LaPd2As2 has a forbidden gap of 0 eV. It is a metal.

The forbidden gap is 1.9 eV in SmZnAsO, against 0.28 eV in As0.7P0.3.

The forbidden gap of CeNiAsO is 0 eV, as it is metallic.

Another example is Rb7NbAs4, with a forbidden gap of approximately 1.8 eV.

It takes approximately 1.2 eV to lift an electron across the forbidden gap of RuAsS.

AgCdAsS3 and RbEr2AsS7 have forbidden gaps of 2.2 and 2.42 eV, respectively.

MoAs2 is a metallic conductor, and has no forbidden gap.

ZnGeAs2 exhibits a forbidden gap of approximately 1.15 eV.